Zn0.92Cd0.08Se is a semiconductor whose band gap is 2.61 eV.

For CdLa2O2Se2, the band gap is around 3.3 eV.